| Material | Bandgap (eV) |
|---|---|
| SnZr0.58Ti0.42Se3 | 0.78 |
| KPbBiSe3 | 0.58 |